For Bi3Fe, the band gap is zero.

CuFe2Ge2 has a band gap of 0 eV. It is a metal.

The band gap of Ca2FeOsO6 is 1.2 eV.

What is the band gap of TaFe2? It has none, as it is a metal.

Eg(FeSi) = 0.06 eV.

For Y2FeC4, the band gap is zero.